Laboratory data

Q: What unit cell has been measured for SrB2F8 (Pbca, 200 K)?
A: a = 8.714 Å, b = 13.18 Å, c = 9.121 Å, 11.90 Å³ per atom.

Task: give the experimental result for Nb1.0149Cr1.7979Re0.1872 (Fd-3m).
Answer: unit cell a = 7.021 Å

Q: What unit cell has been measured for C14H18CoN2O5 (P1, 296 K)?
A: 10.47 Å³ per atom.

Task: give the experimental result for C23H25NO4 (P-1, 173 K).
Answer: unit cell 9.66 Å³ per atom

Task: give the experimental result for EuC2S2N2 (C2/c).
Answer: unit cell 18.84 Å³ per atom

Q: What unit cell has been measured for CaH2O2 (P-3m1, 298 K)?
A: a = 3.592 Å, c = 4.908 Å, 10.97 Å³ per atom.

Q: What unit cell has been measured for BaLiH3 (Pm-3m, powder, cubic inverse perovskite)?
A: a = 4.023 Å.

Q: What unit cell has been measured for CaVO3 (Pnma)?
A: b = 7.521 Å.

Task: give the experimental result for TbB2Ru3 (P6/mmm).
Answer: unit cell a = 5.495 Å, c = 3.01 Å, 13.12 Å³ per atom

Task: give the experimental result for ThSeO (P4/nmm).
Answer: unit cell a = 4.038 Å, c = 7.03 Å, 19.10 Å³ per atom

Q: What unit cell has been measured for Na2AgAs (C2221)?
A: a = 7.36 Å, b = 8.79 Å, c = 5.59 Å, 22.60 Å³ per atom.

Task: give the experimental result for LiNbO3 (R3c, ferroelectric R3c, hexagonal setting).
Answer: unit cell a = 5.146 Å, c = 13.859 Å